| Compound | Band-gap energy (eV) |
|---|---|
| C28H20F4N6 | 0.81 |
| YN | 1.5 |
| C8H6Cl2N2 | 3.8 |
| FeC2(SN)2 | 3.2 |
| CuSCN | 3.5 |
| NaAl(MoO4)2 | 4.5 |